Some typical values of the bandgap are 6.53 eV for NH4Zn2BO3Cl2, 4.84 eV for RbH3(SeO3)2, 1.88 eV for Ba4Hf1.056Zr2.944S12 and 1.35 eV for Hf2Se3S.